Band gap
- BeAl2O4: 9.0 eV
- CdAlInS4: 3.2 eV
- FeGa2.724Al0.276: 0.42 eV
- Al6Re: 0 eV
- Al2Se3: 3.1 eV
- Yb2AlSi2: 0 eV
- AlSnBO4: 3.73 eV
- CoAl: 0 eV
- CsAl0.33W1.67O6: 3.5 eV
- Zr4Al3: 0 eV